SrTa2O6 (orthorhombic) is known to have a bandgap of 4.4 eV.

CsTe2O6 is characterized by a bandgap of 1.36 eV.